How wide is the bandgap in LiNb0.55Ta0.45O3? It's approximately 3.97 eV.

Li3TaO4's bandgap is 4.65 eV.

How wide is the bandgap in LiLuF4? It's 11.0 eV.

Another example is LiZnPS4, with a bandgap of 3.38 eV.